What is the band gap of Zn? It has none, as it is a metal. For Cs2ZnSn3Se8, E_g = 2.12 eV. CsGdZnS3's band gap is 3.7 eV. ZnGa6Pb5S15 is a semiconductor whose band gap is 2.32 eV. Consider Cu2.09Zn1.06Ge0.95Se4, which has a band gap of 1.31 eV. For Zn2NCl, E_g = 3.21 eV. The band gap is 2.8 eV in ZnCd3O4, against 2.32 eV in Zn0.88Mn0.12Te. The accepted value for the band gap of In2O3(ZnO)3 is 2.6 eV. The accepted value for the band gap of Bi2ZnOB2O6 is 3.03 eV.